NaBi(WO4)2
Bandgap: 3.47 eV

BiFeWO6
Bandgap: 2.35 eV

Sr2F2Bi0.667S2
Bandgap: 1.85 eV

Bi2Pd(SeO3)4
Bandgap: 2.06 eV